RhSeCl
Band-gap energy: 1.4 eV

Cs4Cd(BiCl6)2
Band-gap energy: 3.2 eV

Te3Cl2
Band-gap energy: 1.52 eV

CsPbBr2.7Cl0.3
Band-gap energy: 2.36 eV

RbZn2BO3Cl2
Band-gap energy: 6.26 eV

CaCl2
Band-gap energy: 10.5 eV